thorium dicarbide (ThC2)
Band gap: 0 eV

Nb2SC
Band gap: 0 eV

C8H6Cl2N2
Band gap: 3.8 eV

SiC (α)
Band gap: 3.0 eV